Table 5. Gap of some solids
Material	$E_g$ (eV)
CdSb	0.45
C₂H₈CdI₂N₄S₂	3.83
Ca₂CdP₂	1.98
Cd₂Os₂O₇	0.08
CdP₄	1.0
CsCdCeSe₃	2.4